For HoFeO3, the bandgap is 2.07 eV. KHg2 is a metal, with no bandgap. ZnHg3S2Cl4 exhibits a bandgap of 2.65 eV. RbHgSbSe3 (Eg = 1.75 eV) is a semiconductor. With a bandgap of 2.4 eV, Rb2Hg3Sn2S8 is a semiconductor. The bandgap of Hg5Tl7 is 0 eV, as it is metallic. It takes 0.23 eV to lift an electron across the bandgap of Cd0.2995Hg0.7005Te. For HgGa2S4, Eg = 2.84 eV. Li2HgSnSe4's bandgap is 1.93 eV. Hg has no bandgap: it is a metal.